Cu2Se is characterized by a band gap of around 1.2 eV. The band gap is 1.87 eV in SnS1.7Se0.3, against 0.68 eV in TlFeSe2. The valence and conduction bands of BaCdGeSe4 are separated by 1.77 eV.